What is the forbidden gap of Pd0.5Co0.5? It has none, as it is a metal.

UPd2Sn has a forbidden gap of 0 eV. It is a metal.

La3Pd4Ge4 is a metal (E_g = 0 eV).

Take the forbidden gap of BaPd(IO3)4 to be 1.97 eV.